CdHgC4(SN)4
Band gap: 3.27 eV

Rb6(PS5)(P2S10)
Band gap: 2.3 eV

CeYbS3
Band gap: 1.3 eV

SnS1.76Se0.24
Band gap: 1.95 eV

Tl2SnS3
Band gap: 1.44 eV

CuSbS2
Band gap: 1.5 eV